Values from experiment

compound, source, electron mobility [cm²/(V s)]
"HgI2 (P42/nmc, drift, 295 K)", lab-measured, 100
"Ag1.99Te (P21/c, 97% dense, Hall, 300 K)", lab-measured, 3930
"CdS (P63mc, 1.4e+17 carriers per cm³, Hall, 300 K)", lab-measured, 300
"Hg0.798Cd0.202Te (F-43m, 3.2e+16 carriers per cm³, Hall, 296 K)", lab-measured, 11900
"BiI3 (R-3, drift, 295 K)", lab-measured, 433
"CuInSe2 (I-42d, 1e+16 carriers per cm³, Hall, 300 K)", lab-measured, 900
"Cs2SnI6 (Fm-3m, polycrystal, 5.6e+16 carriers per cm³, Hall, 300 K)", lab-measured, 9
"SnS2 (P-3m1, Hall, 295 K)", lab-measured, 52